| composition | value [eV], measured |
|---|---|
| AgCl (Fm-3m): Activation energy (migration barrier) for a dilute substitutional Mn2+ ion to jump into a neighbouring silver vacancy in AgCl | 0.72 |
| ZnTe (F-43m, film, 4 K): Band-gap bowing parameter b of Zn1-xCdxTe at 4 K, with Eg = (1-x)Eg(ZnTe) + x Eg(CdTe) - b x(1-x). Positive b means the gap lies below the straight line between the end members | 0.463 |
| Cr (Im-3m, 4.2 K): Antiferromagnetic (spin-density-wave) optical gap at 4.2 K of metallic Cr once about 1 at.% or more Re makes the order commensurate, up from 0.13 eV in incommensurate pure Cr; it opens on part of the Fermi surface only and is not a band gap | 0.36 |
| ZnO (P63mc): Approximate dissociation energy needed to release a trapped Na atom in ZnO (the main trap is taken to be the zinc vacancy, giving Na on a Zn site), for dilute Na diffusing from an implanted dose of 1e15 per cm2 | 2.4 |
| AsS (P21/c): Optical absorption edge of realgar at 4.5 GPa of hydrostatic pressure (not shear), lowered from 2.30 eV at ambient pressure | 1.81 |
| InCuSe2 (I-42d): Apparent enthalpy of solution of Na in near-stoichiometric CuInSe2 (Cu/In = 0.98) from a NaF layer: Arrhenius energy of the Na solubility, from two temperatures only (420 and 480 degC); positive means solubility rises on heating. Dilute Na (0.3-1.7e18 cm-3), which the authors place on Cu vacancies rather than In sites | 1.4 |
| TiO2 (Pbcn, powder): Band gap (indirect) of the unchanged Pbcn phase, TiO2-II, the reference for anatase (about 3.2 eV) and rutile (about 3.05 eV) in the same study. The value is the gap itself, not a difference | 3.18 |
| GaCuS2 (I-42d): Approximate formation energy of the Cu vacancy (the presumed intrinsic acceptor) in CuGaS2 heat-treated in excess sulfur at 400-660 °C (positive: forming the vacancy costs energy) | 0.68 |
| Cu2O (Pn-3m, film): Activation energy of the acceptors induced by Ge doping in polycrystalline Cu2O films (level above the valence band edge; Ge amount not given) | 0.18 |
| AgCl (Fm-3m): Arrhenius activation energy for diffusion of dilute Au+ in AgCl by the interstitial mechanism (intrinsic regime, not suppressed by a chlorine atmosphere) | 0.47 |
| AlSb (F-43m, film): Indirect (X-valley) band gap, extrapolated to 0 K, of a (001) AlSb/AlAs short-period superlattice (digital alloy) with a nominal shutter sequence of 4.0 monolayers AlSb to 0.8 monolayer AlAs and mean composition AlAs0.08Sb0.92; the random alloy of the same composition gave 1.619 eV | 1.602 |
| GaSe (P63/mmc, 295 K): Level attributed to the first charge state of the Ga vacancy, from a sub-gap optical absorption band, measured upward from the valence band maximum, in electron-irradiated GaSe at 295 K | 0.23 |
| GaSe (P-6m2, 5 K): Approximate low-energy end of the broad sub-gap photoluminescence band (about 1.65 to 1.9 eV) that appears at 5 K when GaSe is doped with Fe (1 at.% in the melt) and is absent in undoped GaSe, whose free exciton emits at about 2.1 eV. It is a photon energy, attributed to excitons bound at Fe-related defects; whether Fe is substitutional or between the layers was not determined | 1.65 |
| CuI (F-43m): Hydrostatic deformation potential of the lowest direct gap (edge exciton) of the zinc-blende phase, dE0/dln(V) (negative means the gap widens under compression) | -1.1 |
| Cs2Te (Pnma, film): Photoemission threshold (band gap plus electron affinity, i.e. ionisation energy) of the thinnest of three Cs2Te films, grown from 5.1 nm of evaporated Te and 33.9 nm of Cs; the final film thickness and crystal face are not reported | 3.31 |
| TiO2 (P42/mnm, powder): Approximate height of the filled Rh 4d in-gap states above the TiO2 valence band (positive is into the gap), in rutile with 1 to 9% of Ti replaced by Rh | 1 |
| EuO (Fm-3m): Photon energy of the lower of two sub-gap infrared absorption peaks of Eu-rich EuO, associated with O vacancies (which transition causes it is disputed) | 0.58 |
| GaP (F-43m): Second acceptor level (-/2-, Fe2+/Fe+) of dilute Fe in GaP, approximate height above the valence-band top (just under the conduction band) | 2.25 |
| GaN (F-43m, film): Band-gap bowing coefficient b of zinc-blende GaN(x)As(1-x), the x(1-x) term added to the linear interpolation between cubic GaN (3.3 eV) and GaAs (1.519 eV); negative means As on N sites lowers the gap of cubic GaN. One constant b fitted jointly to 2 K emission of cubic GaN with 0.3% and 4% As and to absorption of GaAs with up to 4% N | -18 |
| ZnS (F-43m): Bowing parameter b of the direct band gap of ZnS(x)Se(1-x) alloys, defined by Eg(x) = linear average of the ZnS and ZnSe gaps - b x(1-x); positive b puts the gap below the linear average | 0.63 |
| Zn3WN4 (Pmn21, powder): Optical absorption onset (approximate) assigned to the band gap of long-range cation-ordered Pmn21 Zn3WN4; the upper of two onsets in a mostly ordered powder, whose lower onset near 2.5 eV is assigned to Zn/W disorder | 4 |